The energy gap is 1.77 eV for Ba₃In₂Cu₂S₂O₅ and 0 eV for KCu₄Se₃.